Band-gap energy
- Cu3DyS3: 1.6 eV
- LiIn2CuSe4: 1.5 eV
- YbAgCu4: 0 eV
- Cu3NbS3.4Se0.6: 2.44 eV
- Cu1.1Al0.9Se1.9: 2.61 eV
- CuPd: 0 eV
- EuCu2SiS4: 2.36 eV
- calcium copper oxychloride: 2.04 eV
- CsCu5S3: 1.41 eV
- EuErCuS3: 1.93 eV